SiMo3 is a metal (Eg = 0 eV). Ce3Cl(SiS4)2 (Eg = 2.77 eV) is a semiconductor. LaSi5 has no band gap: it is a metal. For LaNi9Si4, the band gap is zero.